| Compound | Eg (eV) |
|---|---|
| calcium ruthenium trioxide (CaRuO3) | 0 |
| Eu2CuO4 | 1.7 |